Table 6. Energy gap of some solids
Material	Eg (eV)
BaHgGeSe4	2.49
Cs2Ga2Se5	2.08
K4Hf3Se14	2.02
Cd3Se3O10	4.39